Band gap
- IrSi3: 0 eV
- Sr2MgSi2O7: 7.0 eV
- FeSi: 0.06 eV
- SiP: 1.71 eV
- Nb3Si: 0 eV
- Ca3SiO: 0.87 eV